Measured properties

YbPtGe2 (Immm, powder, YIrGe2 type, orthorhombic, Immm setting) was studied experimentally, and its unit cell equals a = 4.337 Å, b = 8.735 Å, c = 16.147 Å.
CdH4C4N6Cl2 (C2/c, 213 K) was studied experimentally, and its unit cell equals 13.47 Å³ per atom.